Take the band gap of HgIn₂Te₄ to be around 0.86 eV. With a band gap of around 2.02 eV, BaCu₃InS₄ is a semiconductor. Consider Ag0.5In0.5ZnS2, which has a band gap of around 1.95 eV. Pd₂ZrIn is metallic, so its band gap is 0 eV. La₃InO is metallic, so its band gap is 0 eV. CaPtIn₂ is a metal, with no band gap.